Laboratory data

| compound | highest zone-centre phonon [cm⁻¹], measured |
|---|---|
| In2O3 (R-3c, powder) | 590.3 |
| BiF5 (I4/m, powder, 293 K) | 618 |
| LuF3 (Pnma, 295 K) | 528 |
| MgSiO3 (R-3, powder, 293 K) | 802 |
| CeO2 (Fm-3m, fluorite) | 465 |
| LuFeO3 (Pnma) | 654 |
| InMnO3 (P63cm, hexagonal ferroelectric P6_3cm, 10 K) | 680 |
| Hg0.8Cd0.2Te (F-43m, 30 K) | 154.2 |